HgMg has a band gap of 0 eV. It is a metal.

The band gap in Cd4HgTe5 amounts to approximately 1.05 eV.

InHg is metallic, so its band gap is 0 eV.

Cs2Hg6S7 is a semiconductor whose band gap is approximately 1.63 eV.

HgTlS2's band gap is approximately 1.28 eV.

Another example is mercury selenogallate (HgGa2Se4), with a band gap of 1.95 eV.

Eg(HgIn2Te4) = 0.86 eV.

With a band gap of 0.22 eV, Cd0.2945Hg0.7055Te is a narrow-gap material.

Going from HgEuGeSe4 to Cs2Hg3S4, the band gap rises from 1.97 eV to 2.81 eV.